Band gap
- Cs4GeP4S12: 3.1 eV
- CsZnErSe3: 2.63 eV
- CsZr0.5W1.5O6: 3.5 eV
- CsPb2Br5: 3.4 eV